Values from experiment

TiCuNi2 (I4/mmm) by measurement -> unit cell a = 3.611 Å, c = 7.459 Å
Co3Sn2S2 (R-3m, powder) by measurement -> unit cell a = 5.375 Å, c = 13.189 Å
Cu2GeS0.6Se2.4 (Imm2) by measurement -> unit cell a = 3.927 Å, b = 11.734 Å
Sn0.9824Te (Fm-3m, 300 K) by measurement -> unit cell a = 6.312 Å
LiH8C4ClO2 (P212121, 120 K) by measurement -> unit cell a = 7.123 Å, b = 7.75 Å, c = 11.403 Å, 9.84 Å³ per atom
NaAgO (I4/mmm) by measurement -> unit cell a = 9.52 Å, c = 4.617 Å, 17.43 Å³ per atom
FeMo3S4 (P-1) by measurement -> unit cell 16.79 Å³ per atom
H12OsN5Cl3O (I4mm) by measurement -> unit cell a = 7.372 Å, c = 8.475 Å, 10.47 Å³ per atom
PbMnTeO6 (P312, powder, 300 K) by measurement -> unit cell a = 5.101 Å, c = 5.396 Å
KBe2BO3F2 (R32, powder, R32 layered structure, 300 K) by measurement -> unit cell a = 4.429 Å
SnSb2Te4 (R-3m) by measurement -> unit cell a = 4.31 Å, c = 41.7 Å, 31.94 Å³ per atom
TlCuPSe3 (P21/c) by measurement -> unit cell a = 7.504 Å, b = 9.308 Å, c = 11.35 Å
Mg0.7Cd0.3CO3 (R-3c) by measurement -> unit cell a = 4.726 Å, c = 15.464 Å
Al9Rh2 (P21/c) by measurement -> unit cell a = 6.35 Å
C4H11P2O6N (P-1, 100 K) by measurement -> unit cell 8.66 Å³ per atom
NdMnO3 (Pnma, 295 K) by measurement -> unit cell b = 7.548 Å